ZnS is a wide-gap material whose band gap is 3.67 eV.

LiCu3TiS4's band gap is 2.23 eV.

Mn2Ga2S5 is characterized by a band gap of 1.58 eV.

CuPb13Sb7S24 is a semiconductor whose band gap is 1.44 eV.

What is the band gap of Rb3Ta2AsS11? It is about 2.21 eV.

For PdS2, the band gap is 0.7 eV.

BPS4's band gap is 3.3 eV.

AsI3(S8)3 has a 2.31 eV band gap.

BaHgSnS4 has a wider band gap (2.77 eV) than BaCoSO (1.3 eV).